Band-gap energy
- Ag₂Nb₄O₁₁: 3.1 eV
- Lu₃NbO₇: 3.8 eV
- CsNbWO₆: 3.5 eV
- Nb₂Ru₃: 0 eV
- LiNb0.75Ta0.25O3: 4.1 eV
- Nb0.6Ru0.4: 0 eV
- ScNb(PbO₃)₂: 3.2 eV
- IrNb: 0 eV
- samarium orthoniobate (SmNbO₄): 4.95 eV
- Zr0.75Nb0.25B2: 0 eV